Measured properties

In2Se3 (P61, at room temperature, by cathodoluminescence, on a polycrystalline film) by measurement -> band gap 1.92 eV
HgGa2S4 (I-4) by measurement -> band gap 2.84 eV
YCrB4 (Pbam, orthorhombic YCrB4 type, X-ray absorption and emission spectroscopy, 300 K) by measurement -> band gap 0.2 eV
KNb3O8 (Cmcm, nanostructure, diffuse reflectance) by measurement -> band gap 3.46 eV
TiCdO3 (R-3, film, 174.85 nm, UV-Vis transmission) by measurement -> band gap 4.03 eV
Ag2In2GeSe6 (Cc, optical absorption edge, 300 K) by measurement -> band gap 1.55 eV
CuAlTe2 (I-42d, absorption edge from transmission and reflection, 80 K) by measurement -> band gap 2.18 eV
CsBr (Pm-3m) by measurement -> band gap 7.3 eV
BaPd(IO3)4 (P1, UV-vis diffuse reflectance) by measurement -> band gap 1.97 eV
BaLi2GeS4 (I-42m, powder) by measurement -> band gap 3.66 eV
TiO2 (P42/mnm, polycrystal, 93% dense, diffuse reflectance) by measurement -> band gap 2.92 eV
In2O3 (Ia-3, photoelectron spectroscopy) by measurement -> band gap 2.93 eV